Table 9. Band gap of some solids
Material	$E_g$ (eV)
C18H14N2O2S2	2.46
Hg7InS6Cl5	2.54